Some typical values of the band-gap energy are 0.27 eV for FeSb2Te, 1.9 eV for CaFe2O4, 0 eV for SrFe4As12, 0.9 eV for FeSe2, 1.82 eV for FeAgO2, 2.07 eV for Cs2NaFeCl6, 1.03 eV for Ba3Fe2O5Cu2S2, 2.06 eV for NdFeO3, 0.12 eV for EuCu3Fe4O12 and 0 eV for Fe3Si.